Reported measurements

compound & method & unit cell \\
\hline
Si3N4 (P63, 150 K) & experiment & a = 7.602 Å, c = 2.906 Å, 10.39 Å³ per atom \\
Ba0.875Sr0.125MnO3 (R-3m, 9-layer polytype) & experiment & a = 5.641 Å, c = 20.886 Å \\
TlDyP2Se6 (P21, powder, 293 K) & experiment & b = 7.523 Å \\
CaTe (Fm-3m, powder) & experiment & a = 6.348 Å \\
Nb0.93Ti0.07N (Fm-3m, 10 nm) & experiment & a = 4.339 Å \\
SrAl1.6Ge0.4 (P6/mmm) & experiment & a = 4.404 Å, c = 4.782 Å \\
HgP2H12C4S4O4 (P21/c, 296 K) & experiment & 13.07 Å³ per atom \\
ZrNi (Cmcm) & experiment & b = 9.937 Å \\
FeGe (P213, film) & experiment & a = 4.691 Å \\
PdSbS (P213) & experiment & a = 6.185 Å \\
Fe3Si (Im-3m, 295 K) & experiment & a = 2.838 Å \\
Co (Fm-3m) & experiment & a = 3.54 Å \\
HoH9C5N2O8 (C2, 293 K) & experiment & 9.94 Å³ per atom \\
MgO (Fm-3m, powder, rock salt) & experiment & a = 4.22 Å \\
CuFe1.8Co0.2Ge2 (Pmma, 295 K) & experiment & a = 4.979 Å, b = 3.962 Å, c = 6.776 Å \\
CaTiSiO5 (C2/c) & experiment & 11.43 Å³ per atom \\
BH8C4N5F4 (P-1, 296 K) & experiment & 10.03 Å³ per atom \\
C12H22CoO6 (P-1, 295 K) & experiment & 9.69 Å³ per atom \\
HgCN5H2 (P21/c, 298 K) & experiment & 12.14 Å³ per atom \\
Cs3CoI5 (Pnma) & experiment & a = 9.966 Å, b = 11.624 Å, c = 14.698 Å, 47.30 Å³ per atom \\
Nd3Cu4Sn4 (Immm, powder) & experiment & a = 4.545 Å, b = 6.976 Å, c = 14.964 Å \\
Sn0.784Mg0.216O2 (P42/mnm, film) & experiment & a = 4.78 Å \\
LaCrO2.72N0.28 (Pnma) & experiment & c = 5.524 Å \\
Ba2YSbO6 (Fm-3m) & experiment & a = 8.403 Å \\
YbBr2 (Pbcn, 293 K) & experiment & a = 6.677 Å, b = 8.167 Å, c = 7.319 Å \\
Fe58.8Cr15.8Co23.3W2.1 (Im-3m, BCC solid solution (alpha)) & experiment & a = 2.878 Å \\
Al1.996Fe0.004SiO5 (Pnnm, 300 K) & experiment & a = 7.794 Å, b = 7.898 Å, c = 5.554 Å \\
Al2CuIr (Cmme, powder) & experiment & c = 5.185 Å \\
SrAl2O4 (P21) & experiment & 13.71 Å³ per atom \\
PRu2 (Pnma) & experiment & a = 5.902 Å, b = 3.859 Å, c = 6.896 Å, 13.09 Å³ per atom \\
Tl2Re3Se6 (C2/c) & experiment & 23.44 Å³ per atom \\
MgH2C2O4 (P21/c, 250 K) & experiment & 15.20 Å³ per atom \\